| Crystal | Eg (eV) |
|---|---|
| Ca2MgSi2O7 | 7.0 |
| LiCaAlF6 | 12.65 |
| CaTaO2N | 2.4 |
| CaCsFe4As4 | 0 |